Y2InSbO7 is a semiconductor whose band gap is 2.62 eV. La4InSbS9 has a wider band gap (2.07 eV) than CuInGeSe4 (1.26 eV). The accepted value for the band gap of InAs0.4Sb0.6 is about 0.1 eV. For In2O3, the band gap is approximately 2.8 eV. The conduction band of In2FeS3.6Se0.4 lies approximately 1.33 eV above its valence band. Al0.66In1.34Se3 is a semiconductor whose band gap is around 2.2 eV. Ga0.6In0.4As exhibits a band gap of approximately 0.9 eV. BaCu3InS4 is characterized by a band gap of about 2.02 eV. LaInPt is metallic, so its band gap is 0 eV.